GeS0.15Se0.85 possesses an energy gap of approximately 1.21 eV. Consider BaCu3GaS4, which has an energy gap of about 2.2 eV. CsCuS6 has a 2.2 eV energy gap. The energy gap in Tl2Hg3S4 amounts to approximately 2.05 eV.